Table 9. Bandgap of some solids
Material	$E_g$ (eV)
H₂	15.0
C₂₂H₂₂N₂O₂S₂	2.73
palladium hydride (PdH)	0
C₁₀H₄N₄S₄	2.61